compound, source, value [GPa]
"Ag2Te (P21/c, powder): Hydrostatic pressure at which the monoclinic P21/c structure begins to turn, reversibly, into orthorhombic Cmca at room temperature", measured, 2.2
"BeS (F-43m, powder, 295 K): Pressure at which zinc-blende BeS begins to transform to the NiAs structure on increasing pressure at room temperature (gold-calibrated run, no pressure medium)", measured, 59
"PbZr0.94Ti0.06O3 (R3c, ceramic, rhombohedral F_R(LT) to orthorhombic (I), 300 K): rhombohedral F_R(LT) to orthorhombic (I)", measured, 0.3
Li2S (Fm-3m): Approximate pressure at which cubic antifluorite Li2S transforms reversibly to the orthorhombic anticotunnite (Pnma) phase under compression, measured, 13